compound	value (experimental) [at.% Sn]
AlNi (Pm-3m, 1273 K): Equilibrium solubility limit of Sn in B2 NiAl at 1000 °C, as a percentage of all atoms (a phase-boundary composition, not an energy; the site Sn takes is not stated)	3